Table 6. Band gap of some solids
Material	$E_g$ (eV)
Nb₂AlC	0
PrNi₂B₂C	0
Ca₃Ti₂O₇	3.94
CaHg₅	0